DyMo₆S₈ is a metal, with no bandgap.

PrMo₆S₈ is a metal, with no bandgap.

Mo₃Ge is a metallic conductor, and has no bandgap.

The accepted value for the bandgap of Pb₂MoO₅ is about 4.25 eV.